Forbidden gap
- K3Li2Nb5O15: 3.2 eV
- Li2CoSnS4: 2.42 eV
- lithium zinc nitride (LiZnN): 1.98 eV
- lithium gallium nitride (Li3GaN2): 4.15 eV
- cesium lithium yttrium chloride: 7.5 eV
- lithium aluminide (LiAl): 0 eV
- dilithium peroxide: 3.0 eV
- Li2GeTeO6: 4.65 eV
- LiMgVO4: 3.43 eV
- lithium lutetium fluoride (LiLuF4): 11.0 eV